Bi(BO₂)₃ is a wide-gap material. Its gap is 4.55 eV. Bi₁₂O₁₅Cl₆ is a semiconductor with a gap of 2.54 eV. The accepted value for the gap of Zn₃V₂TeO₁₀ is around 2.96 eV. PbO (tetragonal) has a gap of about 1.9 eV. Take the gap of AgMnO₂ to be approximately 1.43 eV. Ba₂ScTaO₆ possesses a gap of 4.66 eV.